Consider In3As2P, which has a gap of about 0.7 eV.

Consider InAs0.81P0.19, which has a gap of around 0.56 eV.